CsSnBr2.01Cl0.99 has a 2.1 eV energy gap.

Tl4SnSe4 is a semiconductor. Its energy gap is 1.5 eV.

La3Rh4Sn13 has an energy gap of 0 eV. It is a metal.

The valence and conduction bands of Ga2GeSnSe6 are separated by 1.98 eV.

Sn7Ru3 is a metallic conductor, and has no energy gap.

SrSnO3 exhibits an energy gap of 4.16 eV.